The valence and conduction bands of SiAs are separated by 1.45 eV.

FeAs is a metal, with no forbidden gap.

The accepted value for the forbidden gap of Ga0.25Al0.75As is 2.0 eV.

It takes about 0.72 eV to lift an electron across the forbidden gap of Ga0.5In0.5As.

The forbidden gap of BaFe₄As₁₂ is 0 eV, as it is metallic.

In3As1.989P1.011 possesses a forbidden gap of about 0.7 eV.